Reported measurements

composition, source, value [cm-1/GPa^2]
"Be (P63/mmc, polycrystal, 295 K): Quadratic pressure coefficient of the Raman-active E2g (zone-centre TO) phonon frequency of hcp Be at room temperature: the P^2 coefficient of the fit E = 459 + 2.806 P - 0.011 P^2 (E in cm-1, P in GPa) to data up to about 80 GPa; negative means the stiffening slows as pressure rises; uncertainty 0.001", measured, -0.011